PbBi₂Nb₂O₉ has a 2.88 eV band gap. Pb₃Na has a band gap of 0 eV. It is a metal. Pb0.9Cd0.1I2 is characterized by a band gap of around 2.4 eV. Pb₂Pd is metallic, so its band gap is 0 eV.